## ErNiAl (P-62m, for Er)
Measured results
ordered moment: 6.8 μB

## YbCoC2 (Amm2, the amplitude of a sine-wave modulation, at 1.3 K, by neutron diffraction, on a powder, for Yb)
Measured results
ordered moment: 1.32 μB

## HoAl2 (Fd-3m, for Ho)
Measured results
ordered moment: 8.6 μB

## Tb2Ir2O7 (Fd-3m, powder, cubic pyrochlore, for Tb, 1.5 K)
Measured results
ordered moment: 5.24 μB

## Cr2CuSe4 (Fd-3m, by polarised neutron diffraction, on a single crystal, for Cr)
Measured results
ordered moment: 2.64 μB

## LiCrO2 (R-3m, give or take 0.13, for Cr)
Measured results
ordered moment: 2.68 μB

## Sr2NiWO6 (I4/m, powder, tetragonal B-site ordered double perovskite, for Ni, 1.5 K)
Measured results
ordered moment: 1.9 μB

## Co3Sn2S2 (R-3m, rhombohedral shandite, for Co, 10 K)
Measured results
ordered moment: 0.33 μB